Ti4Co2O
Band gap: 0 eV

Gd2Ti2O7
Band gap: 3.5 eV